## InP (F-43m, powder): Bulk modulus of rocksalt InP at the zinc-blende to rocksalt transition pressure of 10.8 GPa, not at zero pressure (uncertainty 10 GPa); zinc-blende InP has 76 GPa at zero pressure in the same experiment
Measured results
value: 130 GPa

## Fe (Im-3m, 300 K): Elastic constant C13 of iron after the change from bcc to hcp (epsilon), under 24 GPa of pressure at 300 K; the value for the hcp phase itself, not a difference
Measured results
value: 125 GPa

## BeO (P63mc): Pressure at which wurtzite BeO begins to transform to the rocksalt structure on static compression (wurtzite persists alongside it up to 175 GPa)
Measured results
value: 137 GPa

## OsB2 (Pmmn): Pressure up to which the orthorhombic Pmmn phase was found to persist on compression (a lower bound on any transition pressure, not an observed transition)
Measured results
value: 34 GPa

## SnCl2 (Pnma, powder, cotunnite to Co2Si-type, 300 K): onset of gradual cotunnite to Co2Si transition (complete by 33 GPa)
Measured results
value: 17 GPa

## Al (Fm-3m): Pressure at which the hcp phase first appears on static compression of fcc Al (fcc and hcp coexist from 198 to 240 GPa)
Measured results
value: 198 GPa

## PbSe (Fm-3m, rocksalt, 70 K): rocksalt to high-pressure structure at low temperature
Measured results
value: 4.5 GPa

## PbF2 (Pnma, powder, cotunnite to Co2Si-type, 300 K): onset of continuous isosymmetric cotunnite to Co2Si-type transition
Measured results
value: 10 GPa

## Ti (P63/mmc, 300 K): Elastic constant C13 of Ti after the change from hcp to the omega phase (P6/mmm), near 300 K; the omega phase's own value, not a difference (hcp Ti: 69.0 GPa)
Measured results
value: 60.8 GPa

## Si (Ia-3, powder): Bulk modulus of silicon in the rhombohedral R8 phase (Si-XII, R-3): 96(5) GPa, lower than the 120(10) GPa listed from the same work for the cubic BC8 phase (Si-III, Ia-3). The value is the R8 modulus itself, not a difference; B0' = 4 for both
Measured results
value: 96 GPa

## MnGe (P213, ceramic, cubic B20 (FeSi type)): high-moment to low-moment transition
Measured results
value: 6 GPa

## GaCuSe2 (I-42d): Pressure at which chalcopyrite (I-42d) CuGaSe2 transforms to the cubic rocksalt (Fm-3m) structure on compression
Measured results
value: 13 GPa

## UAlCo (P-62m): Compressive uniaxial stress along c (which shortens c and stretches the (0001) plane equally in all directions; not a directly applied biaxial strain) above which ferromagnetic order is seen by NMR in otherwise paramagnetic UCoAl, with no field along c; compression is counted positive, and the stress is the average of an inhomogeneous one that orders only part of the sample
Measured results
value: 0.08 GPa

## RuO2 (P42/mnm): Pressure at which the electrical resistance of a RuO2 single crystal turns from falling slightly with pressure (1.6 to 11.6 GPa, rutile phase) to rising with pressure; the turn is attributed to the rutile to CaCl2-type transition
Measured results
value: 11.6 GPa

## SrCu2O3 (Cmmm, powder): Applied pressure at which the flat Cu2O3 ladder planes of SrCu2O3 are found to have buckled along the rungs into a CaCu2O3-type structure (an upper bound on the transition pressure; the onset may be lower)
Measured results
value: 3.4 GPa

## Ga2O3 (R-3c, powder): approximate pressure above which corundum-type (R-3c) Ga2O3 turns into the Rh2O3(II)-type (Pbcn) phase under laser heating
Measured results
value: 37 GPa

## InCuSe2 (I-42d, powder): Pressure of the structural transition of CuInSe2 from the tetragonal chalcopyrite phase to the NaCl-like cubic phase, on compression
Measured results
value: 7.6 GPa

## Si3N4 (P63/m, powder): Resistance of the beta-Si3N4 cell volume to pressure, K0 = -V dP/dV at zero pressure, from a Birch-Murnaghan fit (K0' fixed at 4) to room-temperature compression up to 37 GPa; positive means the volume shrinks (uncertainty 2 GPa)
Measured results
value: 273 GPa

## CdGa2S4 (I-4, powder, defect chalcopyrite, 300 K): defect chalcopyrite to defect NaCl-type
Measured results
value: 19 GPa

## Zr (P63/mmc, polycrystal): Resistance of the cell volume of hcp Zr to hydrostatic pressure, -V dP/dV at zero pressure (bulk modulus; positive: the cell shrinks), from a third-order Birch-Murnaghan fit with V0 = 46.669 A^3 and pressure derivative 2.63
Measured results
value: 86.9 GPa

## ScB2 (P6/mmm): Resistance of ScB2's cell volume to applied pressure, as the bulk modulus -V dP/dV (positive: the volume shrinks as pressure rises), from X-ray diffraction under compression; no phase transition was seen up to about 20 GPa
Measured results
value: 196 GPa

## SiO2 (P3121, 873 K): Elastic constant C13 of quartz after heating changes it from the trigonal low form (P3121/P3221) to the hexagonal high form (beta, P6222/P6422), at 600 °C. An absolute value, not a difference; up from a mean measured 13.6 GPa for low quartz at room temperature
Measured results
value: 32.6 GPa

## Ba2BiSbO6 (R-3, powder): Volume response of rhombohedral Ba2BiSbO6 to applied pressure (not biaxial strain), given as the bulk modulus -V dP/dV from a Birch-Murnaghan fit for the phase stable below about 4 GPa; positive means the cell shrinks under pressure; uncertainty 8 GPa
Measured results
value: 144 GPa

## CeRuPO (P4/nmm): Approximate hydrostatic pressure above which the low-temperature magnetic order changes from ferromagnetic to antiferromagnetic
Measured results
value: 0.87 GPa

## MnS2 (Pa-3): Pressure at which pyrite MnS2 changes structure on compression (pyrite is the stable form below it), interpreted in 1985 as a transition to low-spin marcasite (Pnnm). The quoting paper instead finds a disordered phase above 11.85 GPa that anneals to arsenopyrite type (P21/c), a Mn-dimerised distortion of marcasite
Measured results
value: 11 GPa

## NaYbSe2 (R-3m, powder, R-3m to P-3m1): structural transition from R-3m (phase I) to P-3m1 (phase II), irreversible
Measured results
value: 11 GPa

## La4Ni3O8 (I4/mmm, polycrystal): Approximate hydrostatic pressure at which the gap-opening insulator-metal transition of La4Ni3O8 (105 K at ambient pressure, assigned by the authors to a spin-state change) is fully suppressed; the sample does not turn metallic beyond it, but shows variable-range hopping at low temperature
Measured results
value: 6 GPa

## Si3N4 (P63/m, powder): Zero-pressure bulk modulus K0 = -V dP/dV of beta-Si3N4 at room temperature, from a third-order Birch-Murnaghan fit to the fall in cell volume between 0 and 37 GPa (uncertainty 2 GPa)
Measured results
value: 273 GPa

## SnBi4Te7 (P-3m1): Approximate applied pressure at which trigonal (P-3m1) SnBi4Te7 transforms to a monoclinic phase on compression (a high-pressure experiment, not biaxial strain; positive pressure is compressive)
Measured results
value: 9.5 GPa

## Zn4Si2H4O10 (Imm2, orthorhombic hemimorphite): hemimorphite to high-pressure phase
Measured results
value: 2.5 GPa

## CePd2Si2 (I4/mmm): critical pressure suppressing antiferromagnetic order
Measured results
value: 2.7 GPa

## CdIn2S4 (Fd-3m, cubic spinel): onset of spinel to LiTiO2-type transition from XRD (complete at 12 GPa)
Measured results
value: 7.7 GPa